Experiment gives RbMnH2OF4 (C2/c) a unit cell of 12.56 Å³ per atom. Experiment gives CeNi4Ga (P6/mmm) a unit cell of a = 4.936 Å, c = 4.089 Å. Experiment gives Fe2As (P4/nmm) a unit cell of c = 5.965 Å. Experiments find that In1.828Sn0.172O3 (Ia-3, doped, bixbyite) has a unit cell of a = 10.129 Å.